Laboratory data

Cs2Sn0.89In0.11I5.89 (Fm-3m) | measured | unit cell a = 11.628 Å
K2FeCuC6N6 (P-1) | measured | unit cell 15.84 Å³ per atom
C32H22Br2O2 (P-1, 153.1 K) | measured | unit cell a = 7.904 Å, b = 9.186 Å, c = 9.414 Å
Rh1.22Te2 (P-3m1, 300 K) | measured | unit cell a = 3.925 Å, c = 5.403 Å
La9Sb5O5 (P4/n) | measured | unit cell a = 10.415 Å, c = 9.34 Å, 26.66 Å³ per atom
RbPS3 (Immm, 223 K) | measured | unit cell a = 6.953 Å
MoS1.2Se0.8 (P63/mmc) | measured | unit cell c = 12.611 Å
Ba0.5La0.5B6 (Pm-3m) | measured | unit cell a = 4.212 Å